Table 2. Forbidden gap of some solids
Material	E_g (eV)
Li₂ZnGeS₄	4.07
LiCaAlF₆	12.65
Li₂BaSnS₄	3.07
Cs₂LiYCl₆	7.5